Values from experiment

SiO2 (P3121): Photoelastic coefficient p12 of alpha-quartz: change of the inverse optical (electronic) permittivity along x per unit tensile strain along y, both in the basal plane, other strains zero. Positive means tension lowers the permittivity. Biaxial (0001) strain acts on the in-plane component through p11 + p12 | experimental | value 0.27 dimensionless (per unit strain)